How wide is the band gap in HfS1.6Se0.4? It's 1.73 eV.

For strontium hafnium oxide (SrHfO3), $E_g$ = 6.1 eV.